Values from experiment

Experiment gives RuSe2 (Pa-3, at 298 K, from decomposition pressures) a formation enthalpy of -160 kJ/mol.
Experiment gives NaAlH2CO5 (Imma, powder, 298 K) a formation enthalpy of -1963 kJ/mol.
Experiment gives GeO2 (P3221, powder, 298 K) a formation enthalpy of -554.6 kJ/mol.
Experiment gives ScNi2 (Fd-3m, powder) a formation enthalpy of -129 kJ/mol.
Experiment gives BN (P63/mmc, powder, 298.15 K) a formation enthalpy of -250.7 kJ/mol.
Experiments find that PtGa (P213, 298 K) has a formation enthalpy of -114.6 kJ/mol.
Experiment gives TiS2 (P-3m1, powder) a formation enthalpy of -426.9 kJ/mol.
Experiment gives Ag3AsSe3 (R3c, at 298 K, by electromotive force measurements) a formation enthalpy of -102 kJ/mol.